Values from experiment

- BaTiS3 (P63cm, quasi-1D hexagonal, polarised infrared transmission): band gap (experimental) 0.35 eV
- GaAs (P63mc, nanostructure, wurtzite, 10 K): band gap (experimental) 1.52 eV
- ZnSe (P63mc, at 15 K, by transmission spectroscopy, on a single crystal): band gap (experimental) 2.87 eV
- SnS (Pnma, powder, diffuse reflectance spectroscopy): band gap (experimental) 1.01 eV
- Sr(SbO3)2 (P-31m, powder, optical): band gap (experimental) 5.0 eV
- ZnO (P63mc, film, Tauc plot from transmission and reflection, 295 K): band gap (experimental) 3.34 eV
- RbBiS2 (R-3m, thermal gap, 300 K): band gap (experimental) 1.36 eV
- Al0.21Ga0.79N (F-43m, band-edge photoluminescence, 8 K): band gap (experimental) 3.71 eV
- ZnTe (F-43m, film, photoluminescence, 4.5 K): band gap (experimental) 2.4 eV
- C22H14 (P-1, upper end of the quoted range of measured gaps): band gap (experimental) 2.4 eV
- InN (F-43m, film, photoluminescence): band gap (experimental) 0.61 eV
- Al0.03Ga0.97N (P63mc, wurtzite, contactless electroreflectance, 12 K): band gap (experimental) 3.54 eV